| Material | Band gap (eV) |
|---|---|
| BN (hexagonal) | 5.96 |
| ZrN | 0 |
| NdHfO2N | 3.4 |
| C24H26N2O2S2 | 2.74 |
| BaZrN2 | 1.97 |
| C24H56BiI9N4 | 1.58 |